Measured properties

| compound | unit cell, experimental |
|---|---|
| V3Co2H5C5N2O12 (Pna21, 295 K) | a = 15.253 Å, b = 8.255 Å, c = 10.678 Å, 11.59 Å³ per atom |
| Zn2B2PbO6 (Pccn, 290 K) | a = 4.967 Å, b = 11.171 Å, c = 10.599 Å, 13.37 Å³ per atom |
| CaVSi4H8O15 (Pnma) | a = 9.605 Å, b = 13.667 Å, c = 9.761 Å, 11.05 Å³ per atom |
| Ni4Sb8.8Sn3.2 (Im-3) | a = 9.113 Å |
| Ba2LiReN4 (P21/m) | a = 6.51 Å, b = 5.989 Å, c = 7.374 Å |
| CoCr2O4 (Fd-3m, ceramic, cubic spinel) | a = 8.328 Å |
| Nd0.3Gd0.7AlO3 (Pnma, 295 K) | b = 7.465 Å |
| HfV2 (Fd-3m) | a = 7.398 Å, 16.87 Å³ per atom |
| Fe0.96Os0.04Si (P213, doped, cubic B20, 300 K) | a = 4.5 Å |
| LuIO (P4/nmm, 293 K) | a = 3.858 Å, c = 9.189 Å, 22.80 Å³ per atom |
| V (Im-3m, 300 K) | a = 3.026 Å, 13.85 Å³ per atom |
| TiZn2 (P63/mmc) | a = 5.064 Å, c = 8.21 Å, 15.19 Å³ per atom |
| As4S5 (P21/m) | 25.16 Å³ per atom |
| CeAlSi0.4Ge0.6 (I41md) | a = 4.269 Å, c = 14.648 Å |
| YOF (R-3m) | a = 3.797 Å, c = 18.89 Å, 13.10 Å³ per atom |
| AsCl3 (P212121, 221 K) | c = 11.331 Å |
| Sn(CO2)2 (C2/c, powder) | a = 10.35 Å, b = 5.49 Å, c = 8.21 Å |
| BaNiO3 (P63/mmc, powder, 2H hexagonal perovskite, 300 K) | a = 5.64 Å, c = 4.81 Å |
| Fe3Se4 (C2/m) | b = 3.54 Å |
| H12C5N2O (P21/c, 293 K) | 8.62 Å³ per atom |
| Ga2I3 (P21/c) | b = 8.715 Å, c = 13.453 Å |
| SiBr3 (C2/m, 173 K) | 33.76 Å³ per atom |
| NdInCu2 (Fm-3m) | a = 6.746 Å, 19.19 Å³ per atom |
| CeTe3 (Ama2) | a = 4.385 Å, b = 25.973 Å, c = 4.373 Å, 31.13 Å³ per atom |
| Cs2BaP2O7 (P21/c, 296 K) | 18.54 Å³ per atom |
| ZrW2 (Fd-3m) | a = 7.63 Å, 18.51 Å³ per atom |
| KNp2Se6 (Immm, 296 K) | a = 4.038 Å, b = 5.525 Å, c = 21.558 Å |
| CaGeP2O8 (C2/c, 293 K) | 11.48 Å³ per atom |
| K2Mn2S3O12 (P213) | a = 10.107 Å, 13.59 Å³ per atom |
| KGd(WO4)2 (C2/c) | a = 10.652 Å, b = 10.374 Å, c = 7.582 Å |
| Ni3Pt (Fm-3m) | a = 3.64 Å |
| In0.92Sn0.08 (I4/mmm, 78 K) | c = 5.018 Å |